## Si2N2O (Cmc21, polycrystal, 100% dense, 293 to 473 K)
Measured results
linear thermal expansion coefficient: 2.9 10⁻⁶/K

## KZnB3O6 (P-1, powder, triclinic, edge-sharing BO4, 298 to 1013 K)
Measured results
linear thermal expansion coefficient: 15 10⁻⁶/K

## Ba2MgSi2O7 (C2/c, powder, 303 to 1273 K)
Measured results
linear thermal expansion coefficient: 10 10⁻⁶/K

## TiO2 (P42/mnm, powder, in the basal plane, 298.15 K)
Measured results
linear thermal expansion coefficient: 7 10⁻⁶/K